CdGaInS4 has a forbidden gap of about 2.58 eV.

The valence and conduction bands of InAs0.66P0.34 are separated by approximately 0.7 eV.